Table 9. Band gap of some solids
Material	Eg (eV)
LaCuSb2	0
ZnSb2O6	3.38